Measured properties

Researchers measured Nd0.85Fe4Sb12.00 (Im-3) and found that its unit cell is a = 9.136 Å.
Researchers measured Ba5In2Al2ZrO13 (P63/mmc, powder, hexagonal perovskite intergrowth, 300 K) and found that its unit cell is a = 5.967 Å, c = 24.006 Å.